KSnAs possesses a bandgap of 0.65 eV.

KVO3's bandgap is 3.1 eV.